For CaPtIn₂, the band gap is zero. Cs₂PtI₆ has a band gap of 1.3 eV. PtBiTe has a band gap of 0 eV. It is a metal. YPtIn has a band gap of 0 eV. It is a metal. The band gap of ThPt₂B₂C is 0 eV, as it is metallic. LaPt₄Ge₁₂ has no band gap: it is a metal.